Experimental results

Ru (Fm-3m, nanostructure): Lattice constant a of Ru nanoparticles in the hcp structure instead of fcc | experimental | value 2.705 A
NiO (R-3m, film): Cubic (rock-salt cell) lattice constant of an annealed NiO film with 1.9 at.% Nb (about 3.8% of the cations); slightly larger than the 4.1775 A of the undoped film made alike | experimental | value 4.1794 A
Cu3SbS4 (I-42m, powder): Average (Sb,Sn)-S bond length at the Sb site with 70% of Sb replaced by Sn, up from 2.373 A in undoped Cu3SbS4 | experimental | value 2.396 A
ZnS (F-43m, film): Nearest-neighbour Se-Zn bond length around Se on the S site in zinc-blende ZnS0.73Se0.27 (uncertainty 0.01 A; 2.45 A in pure ZnSe in the same study) | experimental | value 2.43 A